## AsPd3 (I-4)
Measured results
unit cell: a = 9.97 Å, c = 4.82 Å

## V2Fe2PbO8F2 (C2/m)
Measured results
unit cell: 13.3 Å³ per atom